Experimental results

- CeZn11 (I41/amd, give or take 1, a mean over directions, fitted above 50 K, from the magnetic susceptibility, on a single crystal): Curie-Weiss temperature (experimental) -5.6 K
- Ag2FeO8RbV2 (P-3, roughly, from the magnetic susceptibility, on a powder): Curie-Weiss temperature (experimental) -20 K
- EuZn2Sb2 (P-3m1, along c, by magnetic susceptibility, on a single crystal): Curie-Weiss temperature (experimental) 11.7 K
- La2MgIrO6 (P21/c, from the magnetic susceptibility, on a polycrystal): Curie-Weiss temperature (experimental) -19 K
- YbBiPt (F-43m, fitted between 10 and 300 K, from the magnetic susceptibility, on a single crystal): Curie-Weiss temperature (experimental) -2.3 K
- Ba2MnWO6 (Fm-3m, from the magnetic susceptibility, on a powder): Curie-Weiss temperature (experimental) -63 K
- Gd(SiNi)2 (I4/mmm, from a Curie–Weiss fit, on a polycrystal, for Gd): Curie-Weiss temperature (experimental) -7 K
- CuAs2O4 (P42/mbc, from the magnetic susceptibility, on randomly oriented crystals): Curie-Weiss temperature (experimental) 39 K
- ZnCu3H6Cl2O6 (R-3m, roughly): Curie-Weiss temperature (experimental) -314 K
- EuZn2Sb2 (P-3m1, in the basal plane, from the magnetic susceptibility, on a single crystal): Curie-Weiss temperature (experimental) 8.2 K
- NaFeF3 (Pnma, from the magnetic susceptibility, on a powder): Curie-Weiss temperature (experimental) -124 K
- Ca3MnZnO6 (R-3c, from a Curie–Weiss fit): Curie-Weiss temperature (experimental) -47 K
- GdInMg (P-62m, from a Curie–Weiss fit): Curie-Weiss temperature (experimental) -130.5 K
- EuIn2As2 (P63/mmc, a mean over directions, from a Curie–Weiss fit to susceptibility, on a single crystal): Curie-Weiss temperature (experimental) 18.6 K
- GaV4S8 (F-43m, fitted from 44 to 100 K, from the magnetic susceptibility, on a single crystal): Curie-Weiss temperature (experimental) -29 K
- CeMg2Cu9 (P63/mmc, along c, from the magnetic susceptibility, on a single crystal): Curie-Weiss temperature (experimental) -43 K
- UO2 (Fm-3m, on a bulk sample): Curie-Weiss temperature (experimental) -220 K
- Gd2Ti2O7 (Fd-3m, from the magnetic susceptibility, on a polycrystal): Curie-Weiss temperature (experimental) -9.6 K
- EuAuSb (P63/mmc, along c, from the magnetic susceptibility, on a single crystal): Curie-Weiss temperature (experimental) -3.9 K
- Ba2NiTeO6 (R-3m, along c, from the magnetic susceptibility, on a single crystal): Curie-Weiss temperature (experimental) -128 K
- EuNiGe3 (I4mm, along c, from the magnetic susceptibility, on a single crystal, for Eu): Curie-Weiss temperature (experimental) 5.1 K
- LiMnPO4 (Pnma, give or take 5, from the magnetic susceptibility, on a single crystal): Curie-Weiss temperature (experimental) -65 K
- NiBr2 (R-3m, along c, from the magnetic susceptibility, on a single crystal): Curie-Weiss temperature (experimental) 51 K
- GdRu2Si2 (I4/mmm, from the magnetic susceptibility, on a polycrystal, for Gd): Curie-Weiss temperature (experimental) 41.6 K
- Tb2CoGa8 (P4/mmm, along c, from the magnetic susceptibility, on a single crystal, for Tb): Curie-Weiss temperature (experimental) -16 K
- Na2Cu2TeO6 (C2/m, fitted between 300 and 600 K, from the magnetic susceptibility): Curie-Weiss temperature (experimental) -87 K
- Sr(FeSb3)4 (Im-3, from the susceptibility above 200 K, on a powder): Curie-Weiss temperature (experimental) 53 K
- TbPtIn (P-62m, give or take 4.6, from the magnetic susceptibility, on a single crystal): Curie-Weiss temperature (experimental) 34.7 K
- DyPdBi (F-43m, from the magnetic susceptibility, on a single crystal): Curie-Weiss temperature (experimental) -14.3 K
- EuZn2As2 (P-3m1, in the basal plane, from the magnetic susceptibility, on a single crystal): Curie-Weiss temperature (experimental) 23.8 K
- CeTe3 (Cmcm, by a Curie–Weiss fit, on a single crystal): Curie-Weiss temperature (experimental) -6.77 K
- Ce2PdIn8 (P4/mmm, along c, fitted above 100 K, from the magnetic susceptibility, on a single crystal): Curie-Weiss temperature (experimental) -50 K